Laboratory data

## ZrSiO4 (I41/amd, zircon, 300 K)
Measured results
bulk modulus: 225 GPa

## PbF2 (Pnma, powder, cotunnite (alpha), 300 K)
Measured results
bulk modulus: 72 GPa

## Ca2Al2SiO7 (P-421m)
Measured results
bulk modulus: 106 GPa

## Bi2TeI (R-3m, powder)
Measured results
bulk modulus: 37 GPa